lead bismuth oxybromide
Gap: 2.47 eV

calcium orthoplumbate
Gap: 2.94 eV

PbTe0.5Se0.35S0.15
Gap: 0.33 eV

Pb2V2Se2O11
Gap: 2.39 eV